Measured properties

Task: give the experimental result for SrPO3F (P21/c, powder).
Answer: highest zone-centre phonon 1190 cm⁻¹

Q: What highest zone-centre phonon has been measured for Sn4As3 (R3m)?
A: 178 cm⁻¹.